## Co2B (I4/mcm): Ordered moment per Co atom in ferromagnetic Co2B, from the spontaneous magnetization at low temperature
Lab-measured results
value: 0.81 muB per Co atom

## Pd (Fm-3m): Total ferromagnetic saturation moment per Co atom, including the moment induced on Pd, in a Pd-Co alloy with 60 at.% Co
Lab-measured results
value: 2.2 muB per Co atom